Table 6. Band-gap energy of some solids
Material	E_g (eV)
BeS	5.5
Ni0.3333TiS2	0
CdGa2S2Se2	2.67
SnS1.4Se0.6	1.65